Some typical values of the band gap are 3.34 eV for NiAl2O4, 1.35 eV for Li2NiSn3S8, 0 eV for NiPtSi and 0 eV for Ni3Mn.